Eg(Rb3Bi2Br9) = 2.62 eV. The bandgap of Bi0.6Sb1.4Te3 is 0.18 eV.